Measured properties

ZrI2 (P21/m) by measurement -> unit cell 31.61 Å³ per atom
TbAs (Fm-3m, film, 200 nm) by measurement -> unit cell a = 5.817 Å
NiI2 (P-3m1, film, 1 layer, 5 K) by measurement -> unit cell a = 4 Å
SnO2 (P42/mnm, powder, rutile, tetragonal) by measurement -> unit cell a = 4.738 Å, c = 3.188 Å